| Compound | E_g (eV) |
|---|---|
| cesium sodium indium chloride (Cs2NaInCl6) | 4.9 |
| Na3Sn2ClF6 | 3.88 |
| Na3Cu4S4 | 0 |
| Na6Si3S8O | 3.57 |
| Hg2Na | 0 |
| Na0.5Bi2.5Nb2O9 | 3.46 |
| sodium metaantimonate | 3.6 |
| NaHfCuS3 | 1.5 |
| Na6ZnS4 | 3.47 |
| Na2ZnSn2S6 | 2.71 |